Table 7. Band gap of some solids
Material	E_g (eV)
Na2MoO4	4.57
CuNb2O6	1.9
NbNi2Al	0
CrNbO4	2.39
Nb3Se4	0
Cs2Nb4O11	3.7
CuNbO3 (monoclinic)	2.0
Bi2GaNbO7	2.75
Nb2N	0
Hg2Nb2O7	1.8